Values from experiment

- HoMnO3 (P63cm, roughly, along c): electric polarisation (experimental) 5.6 μC/cm²